ZrSe3 (P21/m, nanostructure, 16 nm, monoclinic P2_1/m chain-like trichalcogenide): A exciton shift per percent uniaxial tensile strain along b | experimental | value 95.7 meV/%
WSe2 (P63/mmc, few layer, 2 layers, 300 K): gauge factor of indirect Qc-Kv exciton energy per percent biaxial tensile strain | experimental | value -102.6 meV/%